The conduction band of Cu2Sn0.5Si0.5S3 lies approximately 1.4 eV above its valence band. E_g(SnSe0.9Te0.1) = 0.76 eV. For Cs2SnI5.28Cl0.72, E_g = 1.38 eV. SnMo6S6Se2 is a metal (E_g = 0 eV). Cs2SnI5.28Br0.72's band gap is 1.29 eV. SnS1.62Se0.38 has a 1.79 eV band gap. The conduction band of Cs2SnCl4.86Br1.14 lies 4.03 eV above its valence band. SnBr2 is a wide-gap material. Its band gap is 3.4 eV. The band gap of SnS1.7Se0.3 is 1.87 eV. TaIrSn is characterized by a band gap of 2.4 eV.